Laboratory data

composition, source, unit cell
UMnAsO (P4/nmm), experimental, "a = 3.87 Å, c = 8.53 Å"
PuCo2 (Fd-3m), experimental, "a = 7.04 Å, 14.6 Å³ per atom"
"H7C4NO (Pbca, 120 K)", experimental, "a = 5.72 Å, b = 10.16 Å, c = 16.24 Å, 9.1 Å³ per atom"
"CeRuPO (P4/nmm, powder, tetragonal ZrCuSiAs type)", experimental, "a = 4.03 Å, c = 8.26 Å"
"NdH7CS2NO8 (P21/c, 293 K)", experimental, 10.3 Å³ per atom
La7Sb11Br4 (Pnma), experimental, "a = 30.95 Å, b = 4.3 Å, c = 19.68 Å, 29.8 Å³ per atom"
"KH5C3N2O5 (Pnnm, 296 K)", experimental, "a = 7.73 Å, b = 12.8 Å, c = 6.93 Å, 10.7 Å³ per atom"
"Pb0.1Cd0.9I2 (P63mc, 4-layer polytype, 290 K)", experimental, "a = 4.26 Å, c = 13.7 Å"
"In2O3 (R-3c, nanostructure)", experimental, "a = 5.49 Å, c = 14.51 Å"
"C6H5O (P21/c, 270 K)", experimental, 9.6 Å³ per atom
Nb0.735Co2.265 (P63/mmc), experimental, "a = 4.74 Å, c = 15.46 Å"
Nb3Sn (Pm-3n), experimental, a = 5.29 Å
ThSi2 (P6/mmm), experimental, "a = 4.14 Å, c = 4.13 Å"
AuMnSn (F-43m), experimental, a = 6.34 Å
In0.816Sn0.18Pd3.004 (I4/mmm), experimental, "a = 4.1 Å, c = 7.5 Å"
Bi2W3C15O15 (P-1), experimental, 17.6 Å³ per atom
"Ti2AlC (P63/mmc, powder)", experimental, "a = 3.04 Å, c = 13.6 Å"
"Na0.94ZrS2 (R-3m, 3-layer polytype)", experimental, a = 3.66 Å
"LaCrAsO (P4/nmm, powder, 295 K)", experimental, "a = 4.05 Å, c = 8.99 Å"
"C7H8 (P-1, 293 K)", experimental, 8.8 Å³ per atom
"TbAuAs2 (P4/nmm, powder)", experimental, "a = 4 Å, c = 10.1 Å"
"Sr0.94Mn0.86Te1.14O6 (P312, 300 K)", experimental, "a = 5.09 Å, c = 5.38 Å"
"Cu2GeSe3 (Imm2, polycrystal)", experimental, "a = 3.95 Å, b = 11.87 Å"
AgPd (Fm-3m), experimental, a = 3.99 Å